Cu (Fm-3m, polycrystal, 293 K): Increase of the electrical resistivity of fcc Cu per at.% of dissolved In at 20 degC, fitted over 0 to 7.5 at.% In (positive means resistivity rises) by measurement -> value 0.83 1e-8 Ohm m per at.% In